NaCu2O2 is a semiconductor with a band gap of 2.25 eV.

The band gap of CuSe2 is 0 eV, as it is metallic.

The accepted value for the band gap of NaZrCuS3 is 1.4 eV.

With a band gap of approximately 1.75 eV, CuBi2O4 is a semiconductor.

Cu2BaGeS4 is a semiconductor whose band gap is about 2.49 eV.

The accepted value for the band gap of KHfCuSe3 is 1.3 eV.